The band gap is 0 eV for DyMo6Se8 and 2.62 eV for Bi0.6Dy0.4VO4.